NaBiMoWO8 possesses a band gap of approximately 3.24 eV. With a band gap of 2.46 eV, Ba2CoWO6 is a semiconductor. Take the band gap of WS2 to be around 1.35 eV. Mo0.91W0.09Te2 is a semiconductor whose band gap is about 0.98 eV. For Bi2W2O9, the band gap is 3.0 eV. The accepted value for the band gap of Cu2WO4 is approximately 1.97 eV.